CeFe₂Al₁₀
Band-gap energy: 0.06 eV

HfNi₂Al
Band-gap energy: 0 eV

Al₂Mg₃
Band-gap energy: 0 eV

CuAlBr₃Cl
Band-gap energy: 4.39 eV